| Crystal | $E_g$ (eV) |
|---|---|
| BaScCuS₃ | 2.06 |
| TaBe₁₂ | 0 |
| MoBe₁₂ | 0 |
| NpBe₁₃ | 0 |
| NH₄Be₂BO₃F₂ | 8.12 |
| BeSe | 4.2 |